The energy gap in Sn₃PO₅F amounts to approximately 3.62 eV.

Take the energy gap of KGaSnS₄ to be approximately 2.1 eV.